With a gap of around 0.58 eV, KPbBiSe3 is a semiconductor. KTa0.5Nb0.5O3 is known to have a gap of around 3.6 eV. Another example is KB3P2S10, with a gap of 3.49 eV. K2Ag2GeSe4 is characterized by a gap of about 2.0 eV.